Lithium indium ditelluride (LiInTe₂) is a semiconductor with a band gap of 1.5 eV.

How wide is the band gap in Li₃SrMnN₃? It's about 1.11 eV.